URhSi has no bandgap: it is a metal. The bandgap of Rh4Sn13Sr3 is 0 eV, as it is metallic. RhMo is a metal (Eg = 0 eV). The bandgap of RhV3 is 0 eV, as it is metallic. Rhodium monophosphide (RhP) is metallic, so its bandgap is 0 eV. URhGa is a metal (Eg = 0 eV).